Gap
- La₄Re₆O₁₉: 0 eV
- Co₄La₃Sn₁₃: 0 eV
- LaMg: 0 eV
- LaFe₂As₂: 0 eV